Experimental results

## Ba3ErRu2O9 (P63/mmc)
Measured results
unit cell: a = 5.88 Å, c = 14.48 Å, 14.4 Å³ per atom

## Li2Mn3CoO8 (Fd-3m)
Measured results
unit cell: a = 8.15 Å

## EuEr2O4 (Pnma, powder)
Measured results
unit cell: c = 11.86 Å

## KNdTe2 (R-3m)
Measured results
unit cell: a = 4.58 Å, c = 24.44 Å, 37.0 Å³ per atom

## La3Al (P63/mmc, polycrystal)
Measured results
unit cell: a = 7.25 Å

## Na2MgH20S2O18 (P21/c, 180 K)
Measured results
unit cell: 9.1 Å³ per atom

## TmS (Fm-3m)
Measured results
unit cell: a = 5.42 Å

## K2Mo2P2O11 (Pbcn)
Measured results
unit cell: a = 9.31 Å, b = 8.87 Å, c = 10.95 Å, 13.3 Å³ per atom

## TaBiO4 (Pnna)
Measured results
unit cell: a = 5.64 Å, b = 11.77 Å, c = 4.96 Å, 13.7 Å³ per atom

## Rb3InP2O8 (P21/c)
Measured results
unit cell: 16.4 Å³ per atom

## V3Sn (Pm-3n, polycrystal)
Measured results
unit cell: a = 4.99 Å

## Ti0.95Ta0.05C0.5N0.5 (Fm-3m)
Measured results
unit cell: a = 4.29 Å

## GeP3 (R-3m)
Measured results
unit cell: a = 7.05 Å, c = 9.93 Å, 17.8 Å³ per atom

## RbEu3F10 (Fm-3m)
Measured results
unit cell: a = 11.84 Å, 14.8 Å³ per atom

## GaFe3Te2 (P63/mmc)
Measured results
unit cell: a = 4.09 Å, c = 16.07 Å

## Mn0.986Al1.014 (P4/mmm)
Measured results
unit cell: a = 2.77 Å, c = 3.61 Å

## Na4B2O5 (C2/c)
Measured results
unit cell: 11.4 Å³ per atom

## La3B2N5 (P21/c)
Measured results
unit cell: 13.7 Å³ per atom

## ZrV2 (Fd-3m)
Measured results
unit cell: a = 7.45 Å, 17.2 Å³ per atom

## BaBiTe2.95Se0.05 (P212121, orthorhombic BaBiSe3 type)
Measured results
unit cell: a = 4.61 Å, b = 17.03 Å, c = 18.28 Å

## CaIrO3 (Cmcm, post-perovskite, Cmcm setting)
Measured results
unit cell: a = 3.15 Å, b = 9.86 Å, c = 7.3 Å

## HfPbO3 (Pbam, 100 K)
Measured results
unit cell: a = 5.86 Å, b = 11.73 Å, c = 8.21 Å, 14.1 Å³ per atom

## Sn3Ru2 (P-4c2)
Measured results
unit cell: a = 6.17 Å, c = 9.91 Å, 18.9 Å³ per atom

## OsSi (P213, powder)
Measured results
unit cell: a = 4.73 Å

## BaCeI4 (C2/c)
Measured results
unit cell: b = 14.98 Å

## Ba4Ir3O10 (P21/c, monoclinic layered trimer structure)
Measured results
unit cell: a = 7.25 Å, b = 13.19 Å, c = 5.77 Å

## Bi0.8Sr0.2FeO3 (R3c, nanostructure)
Measured results
unit cell: a = 5.57 Å

## CaGaSi (P6/mmm)
Measured results
unit cell: a = 4.12 Å

## ScNi2B2C (I4/mmm, powder)
Measured results
unit cell: a = 3.37 Å, c = 10.7 Å

## YCo5 (P6/mmm)
Measured results
unit cell: a = 4.94 Å, c = 3.98 Å, 14.0 Å³ per atom

## TaVO5 (Pnma)
Measured results
unit cell: a = 11.86 Å, b = 5.52 Å, c = 6.93 Å, 16.2 Å³ per atom

## Al (Fm-3m)
Measured results
unit cell: a = 4.05 Å, 16.6 Å³ per atom